Band-gap energy
- Hg4BiSe2Cl5: 2.53 eV
- LiCl: 9.4 eV
- Y2C2Cl2: 0 eV
- HgCl2: 4.4 eV
- Bi4ClI3O4: 1.81 eV
- CdCl2: 6.4 eV
- PbCl2: 4.88 eV
- Rb2ZrCl4Br2: 3.78 eV
- Nd3WO6Cl3: 3.66 eV
- Cs4Cd(BiCl6)2: 3.2 eV